| Crystal | Band gap (eV) |
|---|---|
| Ce2SiS5 | 2.34 |
| manganese silicon nitride | 3.5 |
| Ca2Si5N8 | 4.96 |
| Na2Ba6Si46 | 0 |
| Ba3SiSe5 | 2.58 |
| CePd2Si2 | 0 |
| hafnium disilicide (HfSi2) | 0 |
| magnesium silicide | 0.78 |
| Tm2Fe3Si5 | 0 |
| Zr2Ru3Si4 | 0 |